The band gap in beryllium aluminate (BeAl2O4) amounts to approximately 9.0 eV.

Another example is aluminum antimonide, with a band gap of 1.6 eV.

The conduction band of Li3AlP2 lies around 2.75 eV above its valence band.

Cu2MnAl has a band gap of 0 eV. It is a metal.

With a band gap of 11.0 eV, aluminum trifluoride (AlF3) is an insulator.

Eg(Al4SiC4) = 2.5 eV.

For LuNiAl, the band gap is zero.

C12A7 (Eg = 7.0 eV) is an insulator.

The band gap of trititanium aluminide (Ti3Al) is 0 eV, as it is metallic.

Ytterbium dialuminide has no band gap: it is a metal.